GeS0.79Se0.21 (Pnma, room-temperature absorption) | experimental | smallest direct gap 1.5 eV
CeO2 (Fm-3m, powder, fluorite, diffuse reflectance) | experimental | smallest direct gap 3.4 eV
Al1.04In0.96P2 (F-43m, direct absorption edge from p-i-n photocurrent, 300 K) | experimental | smallest direct gap 2.6 eV
GdN (Fm-3m, film, 30 nm, optical absorption) | experimental | smallest direct gap 1.3 eV
CuSbS2 (Pnma, film, orthorhombic chalcostibite, optical transmission) | experimental | smallest direct gap 1.4 eV
SrZn2P2 (P-3m1, film, photoluminescence peak) | experimental | smallest direct gap 1.7 eV
WS2 (P63/mmc, roughly, as the A exciton's energy, at an unstated temperature, by spectroscopic ellipsometry, on exfoliated multilayer flakes) | experimental | smallest direct gap 2.0 eV
Ge0.95Sn0.05 (Fd-3m, 88 nm, photovoltage spectroscopy, 82 K) | experimental | smallest direct gap 0.6 eV
Se (P3221, at an unstated temperature) | experimental | smallest direct gap 1.9 eV
BiSeI (Pnma, film, room-temperature photoluminescence peak) | experimental | smallest direct gap 1.4 eV
SrGeO3 (Pm-3m, cubic perovskite) | experimental | smallest direct gap 3.5 eV